The conduction band of Sr₂MgSi₂O₇ lies 7.0 eV above its valence band. Sr0.93La0.07TiO3 is a wide-gap material. Its bandgap is approximately 3.15 eV. $E_g$(Ba0.4Sr0.6Nb2O6) = 3.35 eV. SrGe₂O₃S₂ is a wide-gap material. Its bandgap is 3.73 eV. Sr₄Sc₂O₆Ni₂P₂ is a metallic conductor, and has no bandgap. What is the bandgap of KSrCO₃F? It is 6.36 eV.